Barium titanium sulfide (BaTiS₃) is a narrow-gap material with an energy gap of around 0.3 eV. Consider TiIrSb, which has an energy gap of 2.4 eV. TiNi₂Al has an energy gap of 0 eV. It is a metal. Ti₂In₅ is a metal, with no energy gap. Li₂TiTeO₆ is characterized by an energy gap of about 3.67 eV. What is the energy gap of tetratitanium heptoxide? It is approximately 0.25 eV.